Bandgap
- Ca₂Sn: 0.9 eV
- Na₂SnO₃: 4.2 eV
- K₂Au₂SnS₄: 2.78 eV
- SnS1.25Se0.75: 1.71 eV
- LaRuSn₃: 0 eV
- Sr₂SnO₄: 4.6 eV